Table 5. Band gap of some solids
Material	E_g (eV)
potassium pentadecaphosphide	1.8
Cu3PS3Se	2.06
palladium diphosphide (PdP2)	0.65
germanium monophosphide	0.9
OsZrP	0
SrTi(PO4)2	3.6
silicon phosphide (SiP)	1.71
Zn3Pb3TeP2O14	4.9
W3P	0
Eu3InP3	0.5